Some typical values of the band gap are 3.5 eV for CuSCN, 1.58 eV for C24H56BiI9N4, 0 eV for Nb2CS2 and 0 eV for KHgC4.